What is the bandgap of UTl3? It has none, as it is a metal. UGa3 is a metallic conductor, and has no bandgap.